PbVO3Cl
Band gap: 2.25 eV

Bi12O15Cl6
Band gap: 2.54 eV

Cs3Sb1.48Bi0.52Cl9
Band gap: 2.83 eV

muriate of potash
Band gap: 8.5 eV

tritellurium dichloride
Band gap: 1.52 eV

Gd2CCl2
Band gap: 0.39 eV